Some typical values of the energy gap are 1.4 eV for Cu2Sn0.5Si0.5S3 and 0 eV for Nb3Si.